PbHfO3 is characterized by a gap of around 3.4 eV.

Pb0.8Sn0.2Te's gap is approximately 0.2 eV.

PbSe0.5Te0.5 has a 0.3 eV gap.

PbTe0.65Se0.35 exhibits a gap of approximately 0.3 eV.

Take the gap of PbCl2 to be around 4.88 eV.

What is the gap of PbCrO4? It is 2.3 eV.